Experiment gives PrNi9Si4 (I4/mcm, powder) a unit cell of c = 11.486 Å.
Experiment gives Rb3NbO8 (I-42m) a unit cell of a = 7.061 Å, c = 8.063 Å.
Experiments find that C6H8ONCl3 (P21/c, 299 K) has a unit cell of 12.38 Å³ per atom.
Experiments find that SrAg2Ge2 (I4/mmm) has a unit cell of a = 4.45 Å, c = 10.85 Å, 21.49 Å³ per atom.
Experiment gives In2O3 (Ia-3) a unit cell of a = 10.14 Å, 13.03 Å³ per atom.
Experiment gives K2Au3 (Immm, 291 K) a unit cell of a = 4.875 Å, b = 5.454 Å, c = 10.004 Å.
Experiments find that K3Zn2F7 (I4/mmm) has a unit cell of a = 4.063 Å, c = 21.22 Å, 14.60 Å³ per atom.
Experiment gives Ba17Tm16Zn8Pt4O57 (I4/m) a unit cell of a = 22.758 Å, c = 5.684 Å, 14.43 Å³ per atom.
Experiments find that PbS (Fm-3m, powder) has a unit cell of a = 5.918 Å.
Experiment gives LiB3O5 (Pna21, 173 K) a unit cell of a = 8.444 Å, b = 7.377 Å, c = 5.189 Å, 8.98 Å³ per atom.
Experiments find that Fe3O4 (Fd-3m, 12 K) has a unit cell of a = 8.387 Å, 10.54 Å³ per atom.
Experiment gives ZnS (P63mc) a unit cell of a = 3.82 Å, c = 24.96 Å, 19.71 Å³ per atom.
Experiments find that ZnGa2Te4 (I-42m, 295 K) has a unit cell of a = 5.922 Å, c = 11.809 Å.
Experiment gives Mo0.75Re0.25 (Im-3m) a unit cell of a = 3.135 Å.
Experiments find that CaRuO3 (Pnma, powder) has a unit cell of a = 5.534 Å, b = 7.662 Å, c = 5.356 Å.
Experiments find that LaZn4 (Cmcm, 296 K) has a unit cell of a = 6.34 Å, b = 10.312 Å, c = 6.122 Å, 20.01 Å³ per atom.
Experiments find that Be5Au (F-43m) has a unit cell of a = 6.097 Å, 9.44 Å³ per atom.
Experiment gives YNi3.75Ga1.25 (P6/mmm) a unit cell of a = 4.935 Å, c = 4.044 Å.
Experiments find that Y3ReB7 (Cmcm) has a unit cell of a = 3.537 Å, b = 15.859 Å, c = 9.396 Å, 11.98 Å³ per atom.
Experiment gives Ru (P63/mmc) a unit cell of a = 2.704 Å, c = 4.282 Å, 13.55 Å³ per atom.
Experiment gives KMn2Ru2C4Cl2O24 (C2/m, 296 K) a unit cell of 18.31 Å³ per atom.
Experiments find that YbFe2O4 (R-3m) has a unit cell of a = 3.45 Å.
Experiment gives Ti1.0188Al1.9566Ge0.0249 (I41/amd) a unit cell of a = 3.97 Å, c = 24.304 Å.
Experiment gives C22H12O2S3 (Pnma, 150 K) a unit cell of a = 11.645 Å, b = 38.297 Å, c = 3.881 Å.
Experiments find that H5PdC4SO3F3 (R-3, 100 K) has a unit cell of a = 20.56 Å, c = 10.045 Å, 12.02 Å³ per atom.
Experiment gives Ba0.892Eu0.1Ti1.01O2.89 (Pm-3m) a unit cell of a = 3.997 Å.
Experiments find that LiCrO2 (R-3m, powder, alpha-NaFeO2 type layered, hexagonal setting) has a unit cell of a = 2.895 Å, c = 14.389 Å.
Experiments find that Ba2YOsO6 (Fm-3m, powder, cubic ordered double perovskite, 290 K) has a unit cell of a = 8.354 Å.
Experiment gives H5C3NCl (P21/c, 293 K) a unit cell of 10.72 Å³ per atom.
Experiment gives Pt (Fm-3m, powder, fcc) a unit cell of a = 3.923 Å.
Experiments find that Si2Mo4P6O25 (P-3) has a unit cell of a = 14.705 Å, c = 7.399 Å, 12.48 Å³ per atom.
Experiment gives AgCrP2Se6 (C2/m, powder, 295 K) a unit cell of a = 6.311 Å, b = 10.932 Å, c = 6.999 Å.